The band gap is 2.84 eV for Zn5In2S8, 1.51 eV for Cd0.9766Zn0.0234Te, 4.75 eV for ZnI2, 3.7 eV for Zn2PN3, 1.41 eV for Cu2.10Zn1.02Ge0.77Si0.20Se4 and 1.58 eV for Cd0.877Zn0.123Te.